| composition | Eu2+ emission energy [eV], measured |
|---|---|
| RbBr (Fm-3m, as the absorption less the Stokes shift, from compiled spectroscopic data) | 2.99 |
| BaBPO5 (P3121, from the absorption and Stokes shift) | 3.26 |